The band-gap energy is 1.81 eV for barium zirconium sulfide, 1.0 eV for Ag2S (monoclinic), 2.6 eV for CdLa2S4, 2.4 eV for Y6Si2.5S14, 3.61 eV for Sr18Ge9O5S31 and 4.05 eV for sodium tetrathiophosphate (Na3PS4).